$E_g$(B4.3C) = 2.09 eV.

It takes approximately 10.1 eV to lift an electron across the band gap of Li₂B₄O₇.

ThB is a metal ($E_g$ = 0 eV).

For YRh₃B, the band gap is zero.

YOs₃B₂ is a metal, with no band gap.

SrB₆ has a 1.0 eV band gap.